| Compound | E_g (eV) |
|---|---|
| SrPd₂P₂ | 0 |
| SrSn0.8Al0.2O3 | 4.0 |
| Ba0.75Sr1.25ZnWO6 | 3.58 |
| SrAlSiH | 0.63 |
| Sr₂MgSi₂O₇ | 7.0 |
| Sr₂FeGe₂S₆O | 2.24 |
| Sr₄Ta₂O₉ | 4.81 |
| SrCrO₄ | 2.44 |
| Sr2F2Bi0.667S2 | 1.85 |
| SrSnO₃ | 4.16 |